With a band gap of around 1.3 eV, NaHfCuSe3 is a semiconductor. Zn0.25Mn0.75Ga2Se4 is characterized by a band gap of approximately 2.52 eV. Consider Lu2EuSe4, which has a band gap of 1.7 eV. What is the band gap of ThSeO? It is 1.65 eV. TlErP2Se6 is a semiconductor. Its band gap is around 2.13 eV. TbMo6Se8 is metallic, so its band gap is 0 eV.